Take the forbidden gap of PdSSe to be 0.65 eV. Cu2ZnSnS1.84Se2.16 exhibits a forbidden gap of 1.27 eV. For GdScS3, E_g = 2.1 eV. Consider BiAgOS, which has a forbidden gap of 1.5 eV. E_g(Na2BaSnS4) = 3.27 eV. AsI3(S8)3 exhibits a forbidden gap of about 2.31 eV. La5As2S9Cl3 has a 2.87 eV forbidden gap. The forbidden gap of NiC2(SN)2 is 2.5 eV. The accepted value for the forbidden gap of Cu3Cd2In3S8 is about 1.43 eV. Ba3GeTeS4 has a forbidden gap of about 2.5 eV.